AlSb is characterized by a gap of 1.6 eV. Ga0.938In0.062As0.059Sb0.941 exhibits a gap of 0.64 eV.